Table 8. Band gap of some solids
Material	$E_g$ (eV)
Ba₂TeO	2.93
Pd1.5Te2	0
PbTe	0.31
Sr₂ZnTeO₆	4.14
Li₂TiTeO₆	3.67
TeO₃	3.25
Zn0.88Mn0.12Te	2.32
Mg₃Pb₃TeP₂O₁₄	4.96
Ce₂TeO₂	2.1
SnSe0.7Te0.3	0.64